RbH is a wide-gap material whose band gap is 4.91 eV. What is the band gap of Ba1.724H2.447Cl? It is 3.1 eV. C18H42Bi2I9N3 exhibits a band gap of approximately 2.02 eV. C4H10N2O4 (Eg = 5.1 eV) is an insulator. LaH3 exhibits a band gap of about 1.87 eV. VH0.5 is a metal (Eg = 0 eV).